TlMo6S8
Band gap: 0 eV

MoNiP
Band gap: 0 eV

Fe2Mo3O8
Band gap: 1.0 eV

molybdenum monoboride
Band gap: 0 eV

Dy2Mo2O7
Band gap: 0.17 eV

BaMo6Se8
Band gap: 0 eV